With a forbidden gap of around 1.74 eV, Cu2EuGeSe4 is a semiconductor. Going from EuZrS3 to EuNbO4, the forbidden gap rises from 1.09 eV to 4.73 eV. The conduction band of EuScCuS3 lies approximately 1.63 eV above its valence band. The conduction band of Eu4O4Se3 lies approximately 1.26 eV above its valence band. Eu(MgBi)2 and EuO have forbidden gaps of 0.3 and 1.12 eV, respectively. The forbidden gap of Er2Fe3Si5 is 0 eV, as it is metallic. The accepted value for the forbidden gap of CeErS3 is about 1.3 eV. Another example is ErPdSb, with a forbidden gap of around 0.28 eV.